Laboratory data

Researchers measured Na2MgAlF7 (Imma, at 589 nm, least principal value) and found that its refractive index is 1.346.
Researchers measured PrScO3 (Pnma, film, at 400 nm) and found that its refractive index is 2.15.
Researchers measured AsS (P21/c, at 589 nm, greatest principal value) and found that its refractive index is 2.704.
Researchers measured NaHgCl3O2H4 (Pnma, powder, at 589 nm, least principal value) and found that its refractive index is 1.634.
Researchers measured LiOH (P4/nmm, at 589 nm) and found that its refractive index is 1.464.
When SrClF (P4/nmm, at 589 nm, along c) is measured, the refractive index is 1.63.
Researchers measured Be0.99Zn2.01Se3 (F-43m) and found that its refractive index is 2.4187.
Researchers measured Te (P3221, at 4000 nm, along c) and found that its refractive index is 6.31.
Researchers measured Sr0.191Ca0.809SiO3 (C2/c, at 656 nm, least principal value) and found that its refractive index is 1.604.
When BaCl2O2H4 (P21/c, powder, at 589 nm, least principal value) is measured, the refractive index is 1.631.
Researchers measured CdSe (P63mc, at 800 nm, along c, 295 K) and found that its refractive index is 2.6607.
When Na3MnPCO7 (P21/m, at 589 nm, least principal value) is measured, the refractive index is 1.521.
Researchers measured MgScAlO4 (R-3m, at 1690 nm, in the basal plane) and found that its refractive index is 1.8148.
When Al0.36Ga1.64O3 (R-3c, along c) is measured, the refractive index is 1.898.
When MgSO11H14 (P212121, powder, at 589 nm, greatest principal value) is measured, the refractive index is 1.459.
When BaWO4 (I41/a) is measured, the refractive index is 1.84.
Researchers measured MnHO2 (P21/c, at 671 nm, greatest principal value) and found that its refractive index is 2.53.
Researchers measured RbTiPO5 (Pna21, at 632.8 nm, least principal value) and found that its refractive index is 1.7902.
When BaCa(CO3)2 (P21/m, at 589 nm, greatest principal value) is measured, the refractive index is 1.686.
When K2NiF4 (I4/mmm, powder, at 589 nm) is measured, the refractive index is 1.432.
Researchers measured PbZrO3 (Pbam, film, 19.8 nm, at 633 nm, perovskite, 300 K) and found that its refractive index is 2.4.
When SiC (F-43m, 300 K) is measured, the refractive index is 2.5538.
Researchers measured MgCl2 (R-3m, at 589.3 nm, along c) and found that its refractive index is 1.59.
When TiO2 (I41/amd, at 589 nm, along c) is measured, the refractive index is 2.49.